| formula | melting point [K], experimental |
|---|---|
| HfNiSn (F-43m) | 1760 |
| ThNi (Pnma) | 1473 |
| PaCl5 (C2/c) | 579 |
| PuPb3 (Pm-3m) | 1411 |
| PuO2 (Fm-3m, polycrystal) | 3050 |
| C3H7NO2 (P-1) | 321.3 |
| AuZn (Pm-3m) | 1031 |
| LiInSe2 (Pna21, powder) | 1183 |
| NO2 (Im-3) | 261.9 |
| Ir (Fm-3m) | 2713 |
| NiAs (P63/mmc) | 1243 |
| YZn (Pm-3m) | 1378 |